Table 4. Bandgap of some solids
Material	Eg (eV)
BaTa2V2O11	2.36
BaSn2S5	2.35
Ba3SiSe5	2.58
BaFe2As2	0
BaPb3	0
BaTeO3 (P21/m)	3.7